The conduction band of Rb₂Sn₄S₉ lies 2.56 eV above its valence band.

For Rb₂Au₂I₆, $E_g$ = 1.11 eV.

RbI exhibits a band gap of 6.1 eV.

RbH₃(SeO₃)₂ exhibits a band gap of around 4.84 eV.

Consider Rb₃Ti₃P₅O₂₀, which has a band gap of about 3.54 eV.

The band gap of RbZnAgS₂ is 2.05 eV.